The band gap of LaFeSiH is 0 eV, as it is metallic. Consider La0.92Bi1.08S3, which has a band gap of about 0.98 eV. LaCl3 possesses a band gap of 7.0 eV. LaSi2 is metallic, so its band gap is 0 eV.